The band gap of Zn0.51Ga0.49N0.49O0.51 (2.65 eV) is narrower than that of Sb2PbO6 (3.54 eV).

How wide is the band gap in Bi2Ti2O7? It's 3.0 eV.

The band gap in VMoO5 amounts to around 1.6 eV.

The band gap in LiNbO3 amounts to 4.0 eV.

Another example is CdO, with a band gap of around 0.84 eV.